| Crystal | $E_g$ (eV) |
|---|---|
| CeCu2Si2 | 0 |
| Ba0.928Ca0.072Si2 | 1.17 |
| CeSi | 0 |
| CaSi2 | 0 |